Y₃Si₅N₉O is known to have a forbidden gap of 4.0 eV. Sr₂YNbO₆ has a forbidden gap of 3.9 eV. What is the forbidden gap of Y₂Ni₇? It has none, as it is a metal. The forbidden gap of Ba₂YNbO₆ is 3.8 eV.